Ca2Pb is a narrow-gap material whose band gap is 0.46 eV. For CaFeSeO (Pnma), E_g = 1.83 eV. Ca3Ir4Sn13 has no band gap: it is a metal. KCaF3 is an insulator whose band gap is around 10.86 eV. The valence and conduction bands of Ca5Bi2(NH)2 are separated by 0.94 eV. Ca2ZnN2 has a 1.6 eV band gap.